| Material | Bandgap (eV) |
|---|---|
| Ti0.99Cu0.01O2 | 3.08 |
| copper metaborate | 4.0 |
| YbCuAl | 0 |
| CuPd | 0 |